SrCu2Sb2 is a metallic conductor, and has no band gap. Sr2WO5 exhibits a band gap of 4.0 eV. SrEr2S4 is characterized by a band gap of 3.54 eV. Consider strontium gallate (SrGa2O4), which has a band gap of about 4.7 eV. Strontium tin oxide is a wide-gap material whose band gap is 4.16 eV. The band gap in MgSrSnSe4 amounts to 1.8 eV. Ba0.4Sr0.6Nb2O6 possesses a band gap of around 3.35 eV. Eg(Sr1.3Pb0.7GeSe4) = 1.65 eV. It takes 4.68 eV to lift an electron across the band gap of Sr2Si5N8. For SrBiClO2, the band gap is 3.5 eV.